Experimental results

composition & method & value [fraction of Hg atoms] \\
\hline
Al (Fm-3m): Fraction of Hg atoms on substitutional Al lattice sites (1 = all) in an Al single crystal implanted at 77 K to about 0.1 at.% Hg; the shortfall is attributed to Hg-vacancy complexes & experiment & 0.55 \\